Ca3PbN is metallic, so its band gap is 0 eV. Pb3Nb2O8 has a band gap of 2.72 eV. For Nb3Pb, the band gap is zero. What is the band gap of Cs4PbCl6? It is 4.37 eV. CsPb2Cl5 is characterized by a band gap of around 4.27 eV. Ba2PbO4 is known to have a band gap of 1.7 eV.